Laboratory data

## Ni (Fm-3m): Approximate critical Cu fraction y in fcc Ni(1-y)Cu(y) at which the ferromagnetic Curie temperature, falling as Cu is added, reaches zero
Experimental results
value: 0.54 Cu atomic fraction